NaCu2O2's band gap is approximately 2.25 eV.

For Cu3AsS3, $E_g$ = 1.0 eV.

The band gap of Sr2Cu(ClO)2 is about 2.0 eV.

Cu2ZnSn0.1Ge0.9S4's band gap is 2.2 eV.